ZnSc2Se4 possesses a bandgap of 1.35 eV. Another example is BaZnGeSe4, with a bandgap of 2.46 eV. It takes 0.56 eV to lift an electron across the bandgap of zinc monoantimonide. Cd0.37Zn0.63Se is known to have a bandgap of 2.23 eV. The bandgap in Na6ZnS4 amounts to 3.47 eV. $E_g$(CaZn2N2) = 1.9 eV. Zn0.97Cd0.03Se is characterized by a bandgap of 2.66 eV. ZnS0.5Te0.5 is a semiconductor. Its bandgap is 2.36 eV. Ag2ZnSiS4 is a wide-gap material. Its bandgap is around 3.28 eV. ZnAg is a metal, with no bandgap.